Band gap
- Ba₂MgMoO₆: 2.7 eV
- TlMg: 0 eV
- Sr₃MgSi₂O₈: 5.96 eV
- Al₂Mg₃: 0 eV
- Mg(SbO₃)₂: 4.05 eV
- Cd0.45Mg0.55Se: 2.82 eV
- Li₂MgSnSe₄: 2.62 eV
- MgY₂S₄: 2.38 eV
- MgWO₄: 4.06 eV
- BaMgF₄: 9.5 eV